GeS0.46Se0.54 is a semiconductor. Its energy gap is approximately 1.36 eV.

The valence and conduction bands of Ge(SeO3)2 are separated by around 5.27 eV.

The valence and conduction bands of Ba2BiInSe5 are separated by around 1.4 eV.

With an energy gap of 2.49 eV, BaHgGeSe4 is a semiconductor.